E_g(KYbSiS4) = 2.34 eV.

GeV4S8 (F-43m) is a narrow-gap material. Its energy gap is 0.3 eV.